Another example is CdEr₂S₄, with an energy gap of 1.8 eV.

EuErCuS₃ (Eg = 1.93 eV) is a semiconductor.